SnAu (P63/mmc): Solid-solubility limit of Pt on the Au site of NiAs-type AuSn: the largest share of the Au atoms that Pt can replace (up to about Au0.5Pt0.5Sn), from a study of the Au-Pt-Sn phase relations at 400 °C | experimental | value 50 % of Au atoms replaced by Pt